With a forbidden gap of 3.72 eV, AlH3 is a wide-gap material.

Another example is Li3AlN2, with a forbidden gap of around 4.4 eV.

Going from CuAlGaO4 to NiAl2O4, the forbidden gap rises from 1.87 eV to 3.34 eV.